- GeTe (R3m, polycrystal): Approximate solubility limit x of Cd on the Ge site in rhombohedral Ge1-xCdxTe (annealed at 873 K, sintered at 773 K): the a axis lengthens with Cd up to this content and then saturates, and CdTe precipitates beyond it: value (measured) 0.05 fraction of Ge sites